Experimental results

Experiments find that TiSb (P63/mmc, give or take 0.025, at 298 K, by direct synthesis calorimetry) has a formation enthalpy of -127 kJ/mol.
Experiments find that SrHfO3 (Pnma, 298 K) has a formation enthalpy of -1780 kJ/mol.
Experiment gives ThCl4 (I41/amd, 298.15 K) a formation enthalpy of -1190 kJ/mol.
Experiments find that Ag2SeO4 (Fddd) has a formation enthalpy of -420 kJ/mol.
Experiments find that NaHoF4 (P-6, 298 K) has a formation enthalpy of -2310 kJ/mol.
Experiment gives MnTiO3 (R-3, 298 K) a formation enthalpy of -1360 kJ/mol.
Experiment gives Sm2O3 (Ia-3, powder, 298 K) a formation enthalpy of -1830 kJ/mol.
Experiments find that AlH3 (R-3c, by calorimetry) has a formation enthalpy of -11 kJ/mol.
Experiments find that NaCrO2 (R-3m, 298 K) has a formation enthalpy of -876 kJ/mol.
Experiment gives Cr3Ga (Pm-3n, give or take 0.019, by high-temperature direct synthesis calorimetry) a formation enthalpy of -47 kJ/mol.
Experiment gives Mg2Si (Fm-3m) a formation enthalpy of -67 kJ/mol.
Experiments find that NbNi3 (Pmmn, powder) has a formation enthalpy of -127 kJ/mol.
Experiment gives Cs2PuCl6 (P-3m1, 298 K) a formation enthalpy of -1950 kJ/mol.
Experiments find that Cr3P (I-4, give or take 0.017, at 298 K, from vapour pressures by Knudsen effusion) has a formation enthalpy of -184 kJ/mol.
Experiments find that K2PtF6 (P-3m1, at 298 K, by solution calorimetry) has a formation enthalpy of -2060 kJ/mol.
Experiment gives Ca3Si2O7 (P21/c, 298 K) a formation enthalpy of -3950 kJ/mol.